The forbidden gap is 3.2 eV for thallium(I) chloride (TlCl), 2.5 eV for Pb4SCl6, 2.6 eV for CsBa2SnS4Cl and 1.44 eV for CuBiSCl2.